| Compound | Bandgap (eV) |
|---|---|
| Mo3C2 | 0 |
| scandium monocarbide | 0 |
| Cr23C6 | 0 |
| C16H24Br2Cl2CuN2 | 2.09 |